It takes 3.1 eV to lift an electron across the band gap of Ag2Nb4O11. AgPbBiTe3 (Eg = 0.28 eV) is a narrow-gap material. It takes 2.58 eV to lift an electron across the band gap of Ba3Sc2Ag2Se2O5. The band gap of elemental silver is 0 eV, as it is metallic. AgPbSbS3 is a semiconductor whose band gap is about 1.5 eV. The band gap of CrAg(PS3)2 (1.32 eV) is narrower than that of AgLu(MoO4)2 (3.08 eV). Ag5Zn8 has a band gap of 0 eV. It is a metal. What is the band gap of Cs2BiAgBr6? It is approximately 2.19 eV. What is the band gap of YbAgCu4? It has none, as it is a metal.